$E_g$(CeClO) = 3.05 eV.

The accepted value for the band gap of C8H6Cl2N2 is 3.8 eV.

Take the band gap of Cd4P2Cl3 to be about 2.21 eV.

C18H10Cl2O2S2 is a semiconductor. Its band gap is 2.08 eV.

It takes approximately 3.78 eV to lift an electron across the band gap of Rb2ZrCl4Br2.

Cs3Sb2Cl9 has a 3.0 eV band gap.

For CsTl0.9Cl3, $E_g$ = 2.5 eV.

CsPbBr0.6Cl2.4 is known to have a band gap of approximately 2.79 eV.

LiCl is an insulator. Its band gap is 9.4 eV.

What is the band gap of CaCl2? It is around 10.5 eV.